Experimental results

When PbCrBO4 (Pnma) is measured, the Curie-Weiss temperature is -45 K.
Researchers measured Gd2CoGa8 (P4/mmm, along c, from the magnetic susceptibility, on a single crystal, for Gd) and found that its Curie-Weiss temperature is -67 K.